Laboratory data

Ca3Sc2Si3O12 (Ia-3d) was studied experimentally, and its Ce3+ absorption energy equals 2.8 eV.